Ga2.5As1.5Se1.5
Gap: 1.6 eV

cadmium tin arsenide
Gap: 0.26 eV

rhodium diarsenide (RhAs2)
Gap: 1.15 eV

Ca4Al2O6Fe2As2
Gap: 0 eV

RbEr2AsS7
Gap: 2.42 eV

SmZnAsO
Gap: 1.9 eV